For Ba2CoWO6, the band gap is approximately 2.46 eV.

For CoAs2, the band gap is around 0.35 eV.

The band gap of UCo2Ge2 is 0 eV, as it is metallic.

LiCoPO4 is a wide-gap material with a band gap of 4.6 eV.